Ba1.764H2.529I (E_g = 3.1 eV) is a wide-gap material. E_g(barium titanium selenide (BaTiSe3)) = 0.2 eV. E_g(BGGSe (BaGa2GeSe6)) = 2.22 eV. For BaFe1.79Se3, the energy gap is 0.3 eV. The valence and conduction bands of Ba3SiO are separated by about 0.62 eV. How wide is the energy gap in Ba2YInTe5? It's about 1.36 eV. For BaHf0.45Zr0.55S3, E_g = 1.88 eV. BaSrZnWO6 and BaZr0.9999Bi0.0001O3 have energy gaps of 3.5 and 4.9 eV, respectively. Ba3Ta2Se9 is a semiconductor. Its energy gap is 1.6 eV.